Band gap
- Ca2ZnN2: 1.6 eV
- ZnLu2S4: 3.7 eV
- Zn0.24Ga0.76N0.76O0.24: 2.78 eV
- EuZn2Sb2: 0.45 eV
- ZnAl2Se4: 3.5 eV
- Co0.6Zn0.4Fe2O4: 1.32 eV